Values from experiment

formula & method & value [cm-1/100MPa] \\
\hline
LiY0.99Ho0.01F4 (I41/a, doped, scheelite): splitting of 5I6 doublet Gamma34 at 8783 cm-1 per uniaxial stress in (001) plane, 30.7 deg from a axis & experiment & 2.2 \\